Indium mononitride (InN) exhibits an energy gap of approximately 0.7 eV. BC₂N's energy gap is 2.0 eV. LiGe₂N₃ is characterized by an energy gap of 4.16 eV. With an energy gap of approximately 1.63 eV, SrTiN₂ is a semiconductor.